It takes about 1.38 eV to lift an electron across the forbidden gap of copper cobaltite (CuCo2O4).

Cobalt monoaluminide is a metal (E_g = 0 eV).

For cobalt phosphosulfide, E_g = 0.4 eV.

CeCoGe2 is a metal (E_g = 0 eV).